The gap in CaSe amounts to around 3.85 eV. The gap in PbVO2(SeO3)F amounts to about 2.69 eV. Eg(CuInS0.4Se1.6) = 0.99 eV. SnS1.6Se0.4 is a semiconductor whose gap is approximately 1.9 eV. Ce4Se3O4 is a semiconductor. Its gap is around 1.69 eV. The gap of Ba3Sn0.87Bi2.13Se8 (0.79 eV) is narrower than that of Al0.28In1.72Se3 (2.0 eV). BaGdCuSe3 is known to have a gap of 1.96 eV. SbSeBr has a gap of 1.84 eV. The valence and conduction bands of Pb0.975Na0.025Se0.5S0.25Te0.25 are separated by 0.28 eV.